For KBiFe2O5, $E_g$ = 1.6 eV. $E_g$(Bi2Te1.584S1.416) = 0.2 eV. Bi6Fe2Ti3O18 exhibits a band gap of about 2.5 eV. What is the band gap of bismuth monobromide? It is 0.22 eV. The band gap in Cs3(Sb0.43Bi0.57)2Br9 amounts to 2.11 eV. It takes approximately 0.87 eV to lift an electron across the band gap of silver bismuthate (AgBiO3). Bi0.5Y0.5VO4 is a semiconductor with a band gap of 2.7 eV. The conduction band of LaBiFe2O6 lies approximately 2.17 eV above its valence band. With a band gap of about 0.5 eV, LaBiSSeO is a semiconductor. AgBiSeO exhibits a band gap of 0.95 eV.